KHgSb is known to have a band gap of approximately 0.2 eV.

How wide is the band gap in KHfCuSe₃? It's approximately 1.3 eV.

K₁₀Zn₄Ge₄S₁₇ is known to have a band gap of 3.34 eV.

Take the band gap of KCl to be 8.5 eV.

For K₂EuGeSe₅, the band gap is 1.84 eV.

KGaSnS₄ possesses a band gap of around 2.1 eV.